Ag3AsO4 has a band gap of about 1.55 eV. La2CaB10O19's band gap is about 8.3 eV.